How wide is the band gap in HfS1.81Te0.19? It's approximately 0.88 eV.

RbHfCuSe3 and HfS0.51Se1.49 have band gaps of 1.2 and 1.35 eV, respectively.

Cs2HfCl6 is characterized by a band gap of 5.6 eV.

HfB has no band gap: it is a metal.

The accepted value for the band gap of SmHfO2N is around 2.85 eV.